Na₈Pb₂(Ge₂S₆)₂ and RbPb₂Br₅ have bandgaps of 2.43 and 3.51 eV, respectively.